The band gap is 0 eV for RhMo, 0 eV for RhBi2, 0 eV for CeRh3, 0.4 eV for RhAsSb, 0 eV for CeBRh3 and 0 eV for La3Rh4Pb13.